Experimental results

In the laboratory, Cs4PbCl6 (R-3c, polycrystal, optical absorption) shows an optical gap of 4.17 eV.

According to lab measurements, LaSF (P4/nmm, at an unstated temperature) has an optical gap of 2.8 eV.

In the laboratory, K2PdCl4 (P4/mmm, optical absorption, 8 K) shows an optical gap of 1.83 eV.

According to lab measurements, LaVO4 (P21/c, roughly, from a Tauc plot that assumes an indirect gap, at room temperature, by diffuse reflectance, on a polycrystal) has an optical gap of 3.4 eV.

In the laboratory, MnGa2Se4 (I-4, at 298 K, from a Tauc plot of absorption, on a single crystal) shows an optical gap of 2.5 eV.

According to lab measurements, Li3PO4 (Pnma, optical absorption edge at K = 100 cm-1, 78 K) has an optical gap of 8.37 eV.

According to lab measurements, PbClF (P4/nmm, transmission edge) has an optical gap of 4.59 eV.

In the laboratory, As2Os (Pnnm, at 300 K, by optical reflection, on a polycrystal) shows an optical gap of 0.9 eV.

According to lab measurements, MgNb2O6 (Pbcn, optical absorption edge, 15 K) has an optical gap of 4.2 eV.

According to lab measurements, Li2GePbS4 (I-42m, reported as an indirect gap, at an unstated temperature) has an optical gap of 2.41 eV.

In the laboratory, ZrO2 (P21/c, powder, monoclinic, UV-VIS diffuse reflectance) shows an optical gap of 5.09 eV.

In the laboratory, Zn0.955Zr0.045O (P63mc, nanostructure, UV-Vis) shows an optical gap of 3.51 eV.

In the laboratory, SrZn2P2 (P-3m1, an indirect gap, at an unstated temperature, from a diffuse-reflectance Tauc plot, on a powder) shows an optical gap of 1.7 eV.

According to lab measurements, RbYS2 (R-3m, at room temperature, from photoluminescence excitation spectra, on an Eu-doped single crystal) has an optical gap of 4.04 eV.

In the laboratory, Sr2Cu(ClO)2 (I4/mmm, charge-transfer exciton peak in optical spectra, in the basal plane) shows an optical gap of 2.1 eV.

In the laboratory, BaMoO4 (I41/a, at an unstated temperature, by optical absorption, on a single crystal) shows an optical gap of 4.43 eV.